Band gap
- holmium chromite (HoCrO₃): 3.29 eV
- holmium manganite: 1.35 eV
- Cu₃HoS₃: 1.65 eV
- holmium (Ho): 0 eV